Experimental results

According to lab measurements, NaAl(SiO3)2 (C2/c) has an elastic constant C25 of 14 GPa.
According to lab measurements, Ca0.96Na0.02Mg0.93Fe0.03Cr0.02Si2O6 (C2/c, 298 K) has an elastic constant C25 of 5.9 GPa.